Table 3. Band gap of some solids
Material	E_g (eV)
osmium sesquisilicide (Os2Si3)	2.3
osmium	0
OsW	0
PrOs4Sb12	0
Os2Nb	0
Ca2NiOsO6	0.33
NdOs4Sb12	0
Mo3Os	0
CsOs2O6	0
BaOs4P12	0